Laboratory data

compound	Sommerfeld coefficient (measured) [mJ/(mol K²)]
Ru (P63/mmc, from 1.5 to 4 K, from the heat capacity)	2.95
SrSn4 (Cmcm, roughly, from the low-temperature heat capacity, on a single crystal)	9.7
Co3Sn2S2 (R-3m, at low temperatures, from the heat capacity, on a single crystal)	11
YMg2Cu9 (P63/mmc, roughly, below 9 K, from the specific heat, on a single crystal)	15
MnCuSb (F-43m, at low temperatures, from the heat capacity, on a single crystal)	3
CeNi (Cmcm, at a low temperature)	85
PtTe (R-3m, from 0.63 to 2.3 K, from the heat capacity, on a single crystal)	3
UB4 (P4/mbm)	24.9
NbNi2Sn (Fm-3m)	4
La3Pt4 (R-3, with under 20% LaPt₂ impurity, up to 2 K, by relaxation calorimetry, on a polycrystal)	15.5
U2RhIn8 (P4/mmm, in the antiferromagnetic state, from 1 to 10 K, by specific heat, on a single crystal)	94
CaCu3Ru4O12 (Im-3, above 2 K, from the low-temperature heat capacity, on a polycrystal)	92
CeRu2Si2 (I4/mmm)	350
CePtSi (I41md, roughly, at a low temperature, from the heat capacity, on a polycrystal)	800
CeRh2 (Fd-3m, at a low temperature)	20
Rb (Im-3m, roughly, from the heat capacity)	2.43
La(FeP)2 (I4/mmm, by heat capacity, on a polycrystal)	19.3
Li2Pd3B (P4332, from the heat capacity)	9.5
TaSb2 (C2/m, below 10 K, from the heat capacity, on a single crystal)	1.2
LiV2O4 (Fd-3m, extrapolated to 0 K, by heat-pulse calorimetry, on a polycrystal)	426.7
Mn3P (I-4)	104
Pb(Mo3S4)2 (R-3, from the heat capacity, on a single crystal)	100.5
Ag2F (P-3m1)	0.62
NbS2 (P63/mmc, below 10 K, from the heat capacity, on a polycrystal)	18.4
Y2Ni7 (R-3m, at low temperatures, by calorimetry, on a polycrystal)	52.3
YbAl3 (Pm-3m, roughly, from the specific heat)	40
CeIrSn (P-62m, as C/T, which magnetic correlations raise, at about 2 K, from the heat capacity)	80
LaPd2Sb2 (P4/nmm, from the heat capacity)	6.89
Zr3Ir (I-42m, from the heat capacity, on a polycrystal)	17.9
USbTe (P4/nmm, from the heat capacity, on a single crystal)	40
Ti (P63/mmc, from the low-temperature heat capacity)	3.36
Ni (Fm-3m, from the low-temperature heat capacity)	7.04